Experimental results

composition & method & unit cell \\
\hline
Rb2S3 (Cmc21) & experiment & a = 7.51 Å, b = 10.38 Å, c = 7.77 Å, 30.3 Å³ per atom \\
EuPtSi3 (I4mm, powder, tetragonal BaNiSn3-type, 297 K) & experiment & a = 4.29 Å \\
Co1.2MnGa1.8 (F-43m) & experiment & a = 5.83 Å \\
Mo0.98Ir1.02 (P63/mmc) & experiment & a = 2.77 Å, c = 4.42 Å \\
EuMo6S8 (P-1) & experiment & 18.7 Å³ per atom \\
CuC3ON7H (P21/c, 296 K) & experiment & 11.8 Å³ per atom \\
Na2LiV5H18O23 (P-1, 273 K) & experiment & 10.1 Å³ per atom \\
La0.33Y0.67H3 (Fm-3m) & experiment & a = 5.44 Å \\